For FeGa2.724Al0.276, Eg = 0.42 eV. The accepted value for the forbidden gap of CaFeSeO (Pnma) is approximately 1.83 eV. Tm(FeGe)₂ is a metallic conductor, and has no forbidden gap. The forbidden gap of Tm₂Fe₃Si₅ is 0 eV, as it is metallic.